Experimental results

By experiment, one obtains for C8H6BrN3O6 (P-1, 298 K) a unit cell of 11.64 Å³ per atom.
Measurements on H3C3NO (P21/c, 295 K) yield a unit cell of 9.37 Å³ per atom.
Measurements on UTeO (P4/nmm) yield a unit cell of a = 4.012 Å, c = 7.501 Å, 20.12 Å³ per atom.
Measurements on LiHg (Pm-3m) yield a unit cell of a = 3.294 Å, 17.87 Å³ per atom.
By experiment, one obtains for K3B12H12I (R-3m) a unit cell of a = 10.24 Å, c = 11.278 Å, 12.19 Å³ per atom.
By experiment, one obtains for NaCuO2 (C2/m) a unit cell of 11.44 Å³ per atom.
Measurements on Ag0.836Sb0.836Cd0.328S2 (C2/c, 295 K) yield a unit cell of a = 12.877 Å, c = 13.195 Å.
Measurements on LuNiBi (F-43m, polycrystal) yield a unit cell of a = 6.335 Å.
By experiment, one obtains for TmTe (Fm-3m) a unit cell of a = 6.346 Å, 31.95 Å³ per atom.
Measurements on NbAlNi2 (Fm-3m) yield a unit cell of a = 5.969 Å.
By experiment, one obtains for DyH9C4N2O8 (Pca21, 180 K) a unit cell of a = 18.238 Å, b = 6.578 Å, c = 7.61 Å, 9.51 Å³ per atom.
Measurements on MgS (Fm-3m, powder, 298 K) yield a unit cell of a = 5.202 Å.
Measurements on H6C2SN4 (P-1, 100 K) yield a unit cell of 10.90 Å³ per atom.
By experiment, one obtains for TaBr5 (C2/m, 293 K) a unit cell of 31.43 Å³ per atom.
Measurements on C14H10MnN6Ni (C2/m, 153 K) yield a unit cell of 12.48 Å³ per atom.
By experiment, one obtains for Ba2LiOsO6 (Fm-3m) a unit cell of a = 8.105 Å, 13.31 Å³ per atom.
By experiment, one obtains for NbFeO4 (C2/m) a unit cell of 12.11 Å³ per atom.
By experiment, one obtains for C3H2Br (C2/c, 293 K) a unit cell of 13.42 Å³ per atom.
By experiment, one obtains for Sb2O3 (Fd-3m, powder, alpha, cubic senarmontite, 20 K) a unit cell of a = 11.108 Å.
By experiment, one obtains for Ca2PtGe3 (P6/mmm) a unit cell of a = 8.45 Å, c = 4.23 Å.
By experiment, one obtains for BaLiAlF6 (P21/c, 296 K) a unit cell of 12.84 Å³ per atom.
By experiment, one obtains for MgB1.826C0.174 (P6/mmm) a unit cell of a = 3.057 Å, c = 3.52 Å.
By experiment, one obtains for NaGaSi2O6 (C2/c, 110 K) a unit cell of 10.40 Å³ per atom.
By experiment, one obtains for NaSi6 (Cmcm) a unit cell of a = 4.081 Å, b = 10.579 Å, c = 12.275 Å.
By experiment, one obtains for MoH8C2Cl3O3 (P21/c, 100 K) a unit cell of 12.68 Å³ per atom.
Measurements on Sr2.63La0.37Ge0.63Sb2.37Se8 (Pnma, orthorhombic Sr3GeSb2Se8 type, Pnma setting, 293 K) yield a unit cell of a = 12.537 Å, b = 4.348 Å, c = 28.812 Å.
Measurements on K2SnO3 (Pnma) yield a unit cell of a = 5.74 Å, b = 10.34 Å, c = 7.14 Å, 17.66 Å³ per atom.
By experiment, one obtains for PrInAu2 (Fm-3m) a unit cell of a = 7.055 Å, 21.95 Å³ per atom.
By experiment, one obtains for Ti5.08Si2.776Al0.144 (P63/mcm) a unit cell of a = 7.471 Å, c = 5.156 Å.
Measurements on Si3Rh5 (Pbam) yield a unit cell of a = 5.32 Å, b = 10.13 Å, c = 3.9 Å.
Measurements on Ho2CuTe2S2O14 (P-1, 100 K) yield a unit cell of 13.22 Å³ per atom.
Measurements on C5HClOS (P21/c, 100 K) yield a unit cell of 14.55 Å³ per atom.